Li3TaO4
Band gap: 4.65 eV

BaTa2V2O11
Band gap: 2.36 eV

CaTaO2N
Band gap: 2.4 eV

Ta3Rh
Band gap: 0 eV

AgNb0.35Ta0.65O3
Band gap: 3.0 eV

Ta2O5
Band gap: 4.0 eV

NiTa3S6
Band gap: 0 eV

KTa0.5Nb0.5O3
Band gap: 3.6 eV

Ti0.2Ta0.8S2
Band gap: 0 eV

FeTa3S6
Band gap: 0 eV